With a band gap of about 1.51 eV, LiZnAs is a semiconductor. The valence and conduction bands of Li2BaSnS4 are separated by approximately 3.07 eV. What is the band gap of CaLiAu? It has none, as it is a metal. LiBaF3 has a 9.8 eV band gap. $E_g$(Li3CuO3) = 0.88 eV. What is the band gap of Li2O? It is around 8.0 eV. Li2B4O7 is an insulator. Its band gap is 10.1 eV. Consider Li2Ti6O13, which has a band gap of 3.52 eV. $E_g$(Li2SrGeS4) = 3.75 eV. It takes 4.1 eV to lift an electron across the band gap of LiNb0.75Ta0.25O3.